Measured properties

In2HgTe4 (I-4) by measurement -> unit cell a = 6.186 Å, c = 12.37 Å, 33.81 Å³ per atom
C7H6ClNO5 (P21, 120 K) by measurement -> unit cell 10.40 Å³ per atom
FeTe (P4/nmm, powder) by measurement -> unit cell a = 3.81 Å, c = 6.276 Å
Cu0.88Ga0.815Ge0.17S2 (I-42d) by measurement -> unit cell a = 5.34 Å, c = 10.365 Å